Values from experiment

By experiment, one obtains for PbSe (Fm-3m, 295 K) a hole mobility of 930 cm²/(V s).
Measurements on GaSb0.953Bi0.047 (F-43m, 1.7e+17 carriers per cm³, Hall, 295 K) yield a hole mobility of 313 cm²/(V s).
By experiment, one obtains for BN (P63/mmc, in the basal plane, drift, 295 K) a hole mobility of 35.5 cm²/(V s).
Measurements on Cs3Sb2I9 (P-3m1, drift, 295 K) yield a hole mobility of 0.14 cm²/(V s).
Measurements on CdCr2Se4 (Fd-3m, polycrystal, 99.9% dense, Hall, 295 K) yield a hole mobility of 7 cm²/(V s).
Measurements on InZn0.006Se (R3m, 7.9e+13 carriers per cm³, in the basal plane, Hall, 295 K) yield a hole mobility of 43 cm²/(V s).
By experiment, one obtains for GaSe (P-6m2, along c, 295 K) a hole mobility of 215 cm²/(V s).
By experiment, one obtains for Sn4Te5Pb (Fm-3m, 7.5e+20 carriers per cm³, Hall, 295 K) a hole mobility of 80 cm²/(V s).